For SrNb2V2O11, the energy gap is approximately 2.01 eV.

Sr3BiN is known to have an energy gap of 0.89 eV.

With an energy gap of around 1.5 eV, distrontium copper trioxide is a semiconductor.

Another example is Sr2WO5, with an energy gap of approximately 4.0 eV.

SrGeO3 (Pm-3m) has a wider energy gap (2.7 eV) than Sr2Sb2S3O2 (2.44 eV).

Strontium chloride (SrCl2) is an insulator whose energy gap is 7.5 eV.

Ba0.6Sr0.4TiO3 (E_g = 3.1 eV) is a wide-gap material.

Consider BaSrInO3F, which has an energy gap of 4.08 eV.

Strontium metaniobate (SrNb2O6) is a wide-gap material. Its energy gap is 4.18 eV.